Band gap
- NaYbS2: 2.7 eV
- NaYbO2: 4.5 eV
- Yb3In3Ge2Au: 0 eV
- Yb2S3: 2.38 eV
- Yb2AlSi2: 0 eV
- Pb3Yb: 0 eV